Palladium(II) selenide and palladium disulfide (PdS2) have band gaps of 0.2 and 0.7 eV, respectively.

For SrPdGe3, the band gap is zero.

Palladium sulfide (PdS) is known to have a band gap of 1.6 eV.

Pd2HfAl has no band gap: it is a metal.

CsPbBr2.4Cl0.6 is a semiconductor with a band gap of 2.41 eV.

With a band gap of 2.57 eV, CsPbBr2Cl is a semiconductor.

It takes 2.48 eV to lift an electron across the band gap of PbSbO2I.

For Ag7PbP3S12, Eg = 2.09 eV.

Consider CsPbBr2.1Cl0.9, which has a band gap of 2.47 eV.